Measured properties

- CdO (Fm-3m, film, 5 nm, optical absorption): optical gap (measured) 2.88 eV